Measured properties

| composition | value [kX], experimental |
|---|---|
| Al (Fm-3m, powder): Cubic lattice constant at 25 degC of Al with 1.86 at.% Ge in solid solution, up from 4.0413 kX in pure Al (1 kX = 1.00202 angstrom) | 4.0444 |
| Al (Fm-3m, powder): Cubic lattice constant at 25 degC of Al with 1.40 at.% Ge in solid solution, up from 4.0413 kX in pure Al (1 kX = 1.00202 angstrom) | 4.0434 |
| Ta5Si3 (I4/mcm): Lattice constant c of Ta5Si3 in its low-temperature tetragonal Cr5B3-type form (I4/mcm), in kX units (1 kX = 1.002 A) | 11.849 |
| Al (Fm-3m, powder): Cubic lattice constant at 25 degC of pure Al with no Ge, the reference for a series of Al-Ge solid solutions (1 kX = 1.00202 angstrom) | 4.0413 |